Values from experiment

When CdGeP2 (I-42d, at 900 nm, in the basal plane) is measured, the refractive index is 3.3958.
Researchers measured BaSO4 (Pnma, at 589 nm, greatest principal value) and found that its refractive index is 1.648.
Researchers measured Sb2Se3 (Pnma, film, at 1550 nm, greatest principal value) and found that its refractive index is 4.59.
Researchers measured LiInS2 (Pna21, at 532 nm, middle principal value, 293 K) and found that its refractive index is 2.2824.
When Mn3B2O6 (Pnnm, at 589 nm, least principal value) is measured, the refractive index is 1.792.
When Sb2PbO6 (P-31m, at 589 nm, along c) is measured, the refractive index is 1.92.
Researchers measured Na0.996Ca0.003Mn1.029Fe0.005Al0.007Ti0.003Mg0.001Si1.965O6 (C2/c, at 589 nm, greatest principal value) and found that its refractive index is 1.835.
When KClO3 (P21/m, powder, at 589 nm, middle principal value) is measured, the refractive index is 1.516.
When AlP3O9 (I-43d, powder, at 589 nm) is measured, the refractive index is 1.545.
When Ca2Si (Pnma, film) is measured, the refractive index is 3.53.
When NH3SO3 (Pbca, powder, at 589 nm, middle principal value) is measured, the refractive index is 1.561.
When Al0.144Ga0.856N (P63mc, at 632.8 nm, wurtzite (hexagonal), in the basal plane) is measured, the refractive index is 2.319.
Researchers measured CaWO4 (I41/a, at 2000 nm, in the basal plane) and found that its refractive index is 1.8787.
When Hg2Cl2 (I4/mmm, at 10600 nm, in the basal plane) is measured, the refractive index is 1.9.
Researchers measured Ca2MgP2(H2O5)2 (P-1, at 589 nm, least principal value) and found that its refractive index is 1.632.
Researchers measured Cu2SO5 (C2/m, at 589 nm, least principal value) and found that its refractive index is 1.715.